Table 3. Gap of some solids
Material	Eg (eV)
CaNbO2N	2.0
SmNbO4	4.95
BiOBr0.625I0.375	1.84
Pu2TeO2	0.65
Ca12Al14O33	7.0
Ge0.969Ga0.026Mo0.005O2	4.6